Some typical values of the bandgap are 2.4 eV for MgZn₃Te₄, 0 eV for CeMg₂, 3.7 eV for MgTiO₃, 2.8 eV for CaMg1.42Zn0.58N2, 1.6 eV for Mg₃P₂, 0 eV for MgAl, 0.82 eV for Mg₃Sb₂, 8.5 eV for CsMgCl₃, 0.9 eV for BaFMgBi and 0 eV for Cd₃Mg.